| Crystal | E_g (eV) |
|---|---|
| Ge0.8Si0.2 | 0.86 |
| HfSiS | 0 |
| Cu1.92Zn0.98Ge0.18Si0.85Se4 | 1.95 |
| Eu2SiO4 | 2.5 |